Gold diantimonide has a band gap of 0 eV. It is a metal.

Au2Bi has a band gap of 0 eV. It is a metal.

Ce3Sb4Au3 has a 0.07 eV band gap.

UAu2Al is metallic, so its band gap is 0 eV.